Table 1. Forbidden gap of some solids
Material	E_g (eV)
scandium(III) selenide (Sc2Se3)	2.13
Hg0.85Mn0.15Se	0.41
Gd2SeO2	3.6
KEuPSe4	1.88